Cesium sodium iron chloride exhibits a band gap of 2.07 eV. Consider CsPb2Cl1.77Br3.23, which has a band gap of 3.91 eV. Take the band gap of CsBa2GeS4Cl to be approximately 3.33 eV. With a band gap of 2.52 eV, Hg4BiS2Cl5 is a semiconductor. With a band gap of 7.0 eV, lanthanum chloride is an insulator. NH4Zn2BO3Cl2 is an insulator whose band gap is around 6.53 eV. Consider Cs3Sb0.26Bi1.74Cl9, which has a band gap of around 2.95 eV. It takes about 0.7 eV to lift an electron across the band gap of bismuth telluride chloride (BiTeCl). For cesium cadmium chloride (CsCdCl3), Eg = 4.75 eV. With a band gap of 2.56 eV, Hg3S2Cl2 is a semiconductor.